The bandgap of NbRuSi is 0 eV, as it is metallic.

Nb3Al is a metal ($E_g$ = 0 eV).

Nb2AsC is a metal, with no bandgap.

The valence and conduction bands of Na2Nb4O11 are separated by 3.6 eV.

The bandgap in ScNb(PbO3)2 amounts to approximately 3.2 eV.

The accepted value for the bandgap of CuNb3O8 is approximately 1.3 eV.

NbMg2 is a metal ($E_g$ = 0 eV).

What is the bandgap of Nb0.6Ru0.4? It has none, as it is a metal.

For Nb2AlC, the bandgap is zero.

The bandgap of CsBa2Nb3O10 is around 3.25 eV.